Rb2PtI6
Band gap: 1.33 eV

CrI3
Band gap: 1.2 eV